Laboratory data

Researchers measured CuV2O6 (P-1, powder, triclinic, for Cu, 0 K) and found that its ordered moment is 0.7 μB. When CuCr2O4 (I41/amd, the total of its ferrimagnetic and antiferromagnetic components, at 2 K, by neutron diffraction, on a powder, for Cr) is measured, the ordered moment is 2.61 μB. When CrF2 (P21/c, powder, monoclinic distorted rutile, for Cr) is measured, the ordered moment is 3.6 μB. When MnO (Fm-3m, powder, rhombohedrally distorted rocksalt, antiferromagnetic, for Mn, 7.7 K) is measured, the ordered moment is 4.55 μB. Researchers measured UCoO4 (Imma, powder, for Co) and found that its ordered moment is 4 μB. When YFe6Ge6 (Cmcm, powder, for Fe, 2 K) is measured, the ordered moment is 1.88 μB. When ErRh2Si2 (I4/mmm, give or take 0.27, at 4.2 K, by neutron diffraction, on a polycrystal, for Er) is measured, the ordered moment is 7.74 μB. Researchers measured CuSO4 (Pnma, powder, for Cu) and found that its ordered moment is 1 μB.